Table 6. Bandgap of some solids
Material	Eg (eV)
AgLu	0
AgBiSe2	0.6
Sr3Sc2Ag2Se2O5	2.4
Ag0.5In0.5ZnS2	1.95
AgCrO2	1.68
TaAgSe2O7	3.55
AgBiI4	1.72
Ag2SrGeS4	1.73
AgGaS2	2.7
AgGaGe2Se6	2.15